How wide is the band gap in ytterbium orthoaluminate? It's 5.0 eV. GePtYb is a metal (E_g = 0 eV). Ytterbium niobate is a wide-gap material with a band gap of 4.9 eV. For KYbSiS₄, E_g = 2.34 eV.